## YC2 (I4/mmm): Solid-solubility limit of La in YC2: the largest LaC2 content (mol% of Y replaced by La) at which Y-rich (Y,La)C2 mixed crystals were seen by X-ray diffraction in carbothermally reduced oxides. Intermediate compositions did not form mixed crystals, in line with a small positive heat of mixing
Measured results
value: 25 mol%